ThTl3
Bandgap: 0 eV

Ba2ThS6
Bandgap: 2.46 eV

AuTh2
Bandgap: 0 eV

thorium monophosphide (ThP)
Bandgap: 0 eV

thorium(IV) carbide
Bandgap: 0 eV

ThRh3
Bandgap: 0 eV